Values from experiment

Experiment gives Na2MoO4(H2O)2 (Pbca, powder, orthorhombic dihydrate, Pbca setting, 295 K) a unit cell of a = 8.483 Å, b = 10.566 Å, c = 13.832 Å. Experiment gives CN5S5O3F (P-1) a unit cell of 15.56 Å³ per atom. Experiments find that Na3YBr6 (P21/c) has a unit cell of a = 7.213 Å, b = 7.699 Å. Experiment gives C3H6O3N2 (P21/c, 30 K) a unit cell of 9.60 Å³ per atom. Experiment gives TbCu3(OH)6Cl3 (P-3m1, powder, trigonal kagome layered, 300 K) a unit cell of a = 6.789 Å, c = 5.622 Å. Experiment gives Ga2S3 (Cc, powder) a unit cell of a = 11.117 Å, b = 6.404 Å, c = 7.03 Å. Experiments find that TiS2 (C2/m) has a unit cell of 39.12 Å³ per atom. Experiment gives HfZrO4 (P21/c) a unit cell of a = 5.135 Å, b = 5.192 Å, c = 5.308 Å. Experiments find that BaCeN2 (P63/mmc, powder) has a unit cell of a = 3.651 Å, c = 12.66 Å. Experiments find that ZrS3 (P21/m, powder) has a unit cell of a = 5.12 Å, b = 3.62 Å, c = 8.98 Å. Experiment gives Sn0.801Mg0.199O2 (P42/mnm, film) a unit cell of a = 4.78 Å. Experiments find that PrN (Fm-3m) has a unit cell of a = 5.302 Å, 18.63 Å³ per atom. Experiments find that Hf0.92Se (P-6m2) has a unit cell of a = 3.496 Å, c = 3.607 Å. Experiments find that C3H6O (P21/c, powder, 3 K) has a unit cell of a = 9.464 Å, c = 8.939 Å. Experiments find that KBC4NF9 (Pnma) has a unit cell of a = 9.648 Å, b = 10.472 Å, c = 9.3 Å, 14.68 Å³ per atom. Experiment gives KUHSO7 (Pbca, 293 K) a unit cell of a = 8.445 Å, b = 10.806 Å, c = 13.541 Å, 14.04 Å³ per atom. Experiment gives AlCuS2 (I-42d) a unit cell of a = 5.334 Å, c = 10.444 Å, 18.57 Å³ per atom. Experiments find that Cu1.95Zn1.00Ge0.37Si0.64Se4 (Pmn21, 295 K) has a unit cell of a = 7.847 Å, b = 6.757 Å, c = 6.469 Å. Experiments find that HoMnO3 (Pnma, ceramic, orthorhombic perovskite (Pbnm), Pbnm setting, 300 K) has a unit cell of a = 5.262 Å, b = 5.83 Å, c = 7.382 Å. Experiment gives EuPdMg (Pnma) a unit cell of c = 8.663 Å. Experiment gives Cs2PtF6 (Fm-3m, powder) a unit cell of a = 9.055 Å. Experiments find that CoC5O3N5H5 (P-1, 294 K) has a unit cell of 9.97 Å³ per atom. Experiment gives Y(IO3)3 (P21/c) a unit cell of a = 7.038 Å, b = 8.466 Å, c = 13.317 Å. Experiments find that Bi2GdO4I (P4/mmm, powder) has a unit cell of a = 3.926 Å, c = 9.578 Å.